Some typical values of the band gap are 0 eV for MnB2, 0 eV for YNi4B, 3.45 eV for YSeBO2 and 1.82 eV for BAs.